Ti2InC has an energy gap of 0 eV. It is a metal.

InBr and Ga1.8In0.2O3 have energy gaps of 2.13 and 4.36 eV, respectively.

For InCuSeS, the energy gap is around 1.2 eV.

YPtIn is a metal, with no energy gap.

The energy gap of TmIn3 is 0 eV, as it is metallic.